Reported measurements

Researchers measured GdSn3 (Pm-3m, with k = (1/2, 0, 0), as inferred indirectly, from measurements including Mössbauer spectroscopy) and found that its magnetic order is antiferromagnetic.